Band-gap energy
- Gd₂SnSe₅: 1.7 eV
- Gd₄Sb₃: 0 eV
- Gd₂SeO₂: 3.6 eV
- GdRh₂Si₂: 0 eV
- BiGdO₃: 2.25 eV
- Ba₂GdInSe₅: 2.24 eV
- Gd: 0 eV
- GdPdBi: 0.08 eV
- Gd₂TiZnO₆: 3.8 eV
- Gd₂Ti₂S₂O₅: 1.88 eV